Some typical values of the band gap are 4.61 eV for GaTaO₄, 4.5 eV for BaZr0.8Sn0.2O3, 3.44 eV for Ca0.98Mg0.02TiO3, 4.06 eV for Li₂ZrTeO₆, 8.12 eV for NH₄Be₂BO₃F₂ and 3.9 eV for La₃NbO₇.